Na6ZnSe4
Forbidden gap: 3.0 eV

Zn3GaInS6
Forbidden gap: 3.26 eV

Ba1.25Sr0.75ZnWO6
Forbidden gap: 3.34 eV

Ba2ZnTeO6
Forbidden gap: 3.52 eV